The gap is 0 eV for Mn₅SiB₂, 1.3 eV for manganese(II) telluride, 3.2 eV for Sr₂MnGe₂OS₆, 2.6 eV for MnZn(GeN₂)₂, 1.9 eV for BaMnSnS₄ and 1.93 eV for Na₂MnGe₂Se₆.